| Compound | E_g (eV) |
|---|---|
| Rb2PtI6 | 1.33 |
| Cs2TeBr4I2 | 1.73 |
| Ag0.65Bi0.45I2 | 1.5 |
| Bi4BrI3O4 | 1.78 |
| AgI (wurtzite) | 3.0 |
| BiSI | 1.63 |
| Cs3Bi2Br4.44I4.56 | 2.13 |
| TlI | 2.8 |
| Cs2PtI6 | 1.3 |
| IrI3 | 1.49 |